Table 8. Band gap of some solids
Material	E_g (eV)
Eu3S4	1.7
Ba0.999Eu0.001ClI	6.26
Eu3InP3	0.5
Eu2SiO4	2.5